Tl2TeBr6 exhibits a gap of 2.06 eV. The gap in AgTlTe2 amounts to approximately 0.6 eV. The gap is 2.19 eV in Tl2In2SeS3, against 1.23 eV in TlBiP2Se6.